Forbidden gap
- Pb₃Ca: 0 eV
- Cs₄PbBr₆: 3.9 eV